Pb9Sb8S21
Band-gap energy: 1.5 eV

Sr2Sb2S3O2
Band-gap energy: 2.44 eV

La3Sb4Au3
Band-gap energy: 0.15 eV

Mg3Sb1.5Bi0.5
Band-gap energy: 0.28 eV

UPdSb
Band-gap energy: 0 eV

Ti3Sb
Band-gap energy: 0 eV